Take the band gap of B (β-rhombohedral) to be approximately 1.56 eV. RbZn2BBr2O3's band gap is around 5.79 eV. VB has no band gap: it is a metal. B2O3's band gap is 9.0 eV. How wide is the band gap in BaBiBS4? It's 2.34 eV. For YNi2B2C, the band gap is zero.